| Material | Band gap (eV) |
|---|---|
| Cs₂Au₂Br₆ | 1.6 |
| EuAuIn | 0 |
| CuAuSe₄ | 0.52 |
| AuPb₃ | 0 |
| AuSn₂ | 0 |
| In₂Au | 0 |
| AuTl | 0 |
| CsAu(IO₃)₄ | 2.6 |
| AuAl | 0 |
| Au₂Pb | 0 |